For Ni(HO)₂, $E_g$ = 3.5 eV.

Another example is Pb₂Ti₄O₉F₂, with a band gap of 3.0 eV.